Values from experiment

Al8Fe4U (I4/mmm, of the Fe moments, at 4.2 K, by neutron diffraction, on a single crystal, for Fe) by measurement -> direction of the moments in the basal plane
Tb2CoGa8 (P4/mmm, of the Tb moments, down to 1.8 K, by magnetic susceptibility, on a single crystal, for Tb) by measurement -> direction of the moments along c
ErCo2Si2 (I4/mmm, of the Er moments, for Er) by measurement -> direction of the moments in the basal plane
Mn2As (P4/nmm) by measurement -> direction of the moments in the basal plane
Ni2SnU2 (P4/mbm, of the U moments, at 5 K, by neutron diffraction, on a single crystal, for U) by measurement -> direction of the moments along c
USbTe (P4/nmm, at 2 K, by magnetisation, on a single crystal) by measurement -> direction of the moments along c
EuRhSi3 (I4mm, of the Eu moments, at 2 K, from the magnetisation, on a single crystal, for Eu) by measurement -> direction of the moments along c
EuCuAs (P63/mmc, of the Eu moments, the moments forming a planar helix, at 2 K, by spherical neutron polarimetry, on a single crystal, for Eu) by measurement -> direction of the moments in the basal plane